Eu2ZnGe2S6O and MgEr2S4 have bandgaps of 2.35 and 2.38 eV, respectively.

E_g(EuErCuS3) = 1.93 eV.

NiS (E_g = 0.15 eV) is a narrow-gap material.

Another example is KInSnS4, with a bandgap of around 2.3 eV.

E_g(KBiS2 (alloy)) = 1.23 eV.

The bandgap in RbEuAsS3 amounts to about 2.0 eV.

The bandgap is 1.24 eV in TaCuS3, against 0.27 eV in Ta2NiS5.

ZrS3 is characterized by a bandgap of around 2.1 eV.